AgI (P63mc): Approximate solubility limit of Br on the I sites of wurtzite (B4) AgI, as mole percent of AgBr taken into solid solution by measurement -> value 10 mol% AgBr